Values from experiment

NaAlSi2O6 (C2/c, 297 to 1073 K) by measurement -> linear thermal expansion coefficient 8.2 10⁻⁶/K
MgScAlO4 (R-3m, along c, 273 K) by measurement -> linear thermal expansion coefficient 13 10⁻⁶/K
La1.8Ba0.2NiO4 (I4/mmm, 303 to 1273 K) by measurement -> linear thermal expansion coefficient 14 10⁻⁶/K
KYb(WO4)2 (C2/c, powder, along a, 298 to 773 K) by measurement -> linear thermal expansion coefficient 10 10⁻⁶/K
Ga2O3 (R-3c, film, along c, 273 K) by measurement -> linear thermal expansion coefficient 9.2 10⁻⁶/K
Ti3AlCN (P63/mmc, 298 to 1473 K) by measurement -> linear thermal expansion coefficient 7.5 10⁻⁶/K
ThO2 (Fm-3m, powder, 293 to 793 K) by measurement -> linear thermal expansion coefficient 9.2 10⁻⁶/K
KLu(WO4)2 (C2/c, powder, along b, 298 to 773 K) by measurement -> linear thermal expansion coefficient 3.4 10⁻⁶/K
ZnTe (F-43m, 300 K) by measurement -> linear thermal expansion coefficient 8.3 10⁻⁶/K
MgB2 (P6/mmm, powder, in the basal plane, 250 K) by measurement -> linear thermal expansion coefficient 5.4 10⁻⁶/K
B12P2 (R-3m, powder, rhombohedral, alpha-boron related, 300 to 1300 K) by measurement -> linear thermal expansion coefficient 5.8 10⁻⁶/K
Cs (Im-3m, 298 K) by measurement -> linear thermal expansion coefficient 97 10⁻⁶/K
Mg2SiO4 (Pnma, powder, along a, 298 K) by measurement -> linear thermal expansion coefficient 11 10⁻⁶/K
Mn (P4132, 293 K) by measurement -> linear thermal expansion coefficient 25 10⁻⁶/K
Zn2TiO4 (Fd-3m, 293 to 1298 K) by measurement -> linear thermal expansion coefficient 12 10⁻⁶/K
LiCl (Fm-3m, 295 K) by measurement -> linear thermal expansion coefficient 44 10⁻⁶/K